Ta2Co (I4/mcm, polycrystal, 1373 K): Solubility limit of Ti in Ta2Co at 1100 °C (Ti replacing Ta), as a percentage of all atoms: the Ti content of the Ta2Co phase (56.6 at.% Ta) in equilibrium with CoTi and bcc (Ti,Ta). A phase boundary, not an enthalpy | lab-measured | value 9.9 at.% Ti
Ta3Sn (Pm-3n, polycrystal, 1173 K): Lower bound on the equilibrium solubility of Ti in A15 Ta3Sn at 1173 K: at least this much Ti dissolves in the phase (the limit itself was not fixed) | lab-measured | value 8.8 at.% Ti